Table 3. Band gap of some solids
Material	$E_g$ (eV)
DyNi₂B₂C	0
Sr₂Mg(BO₃)₂	7.21
SiB₃	2.0
YNiBC	0
TmNi₂B₂C	0
OsB₂	0
Re₂B	0
B₆Si	0.5
BiB₂O₄F	4.43
NbRuB	0